The bandgap is 2.7 eV for Hg3Te2Br2, 1.38 eV for Ag2HgSnS4, 2.1 eV for C4H19Cs19Hg7N4Se19, 1.26 eV for Tl2SnHgSe4, 2.41 eV for Hg3AsS4Cl and 2.13 eV for Hg3AsSe4I.